Sr₂YTaO₆
Energy gap: 4.7 eV

AgY
Energy gap: 0 eV